Reported measurements

In the laboratory, CuO (C2/c, polycrystal) shows a Poisson's ratio of 0.31. According to lab measurements, TiZr4CN4 (Fm-3m) has a Poisson's ratio of 0.23.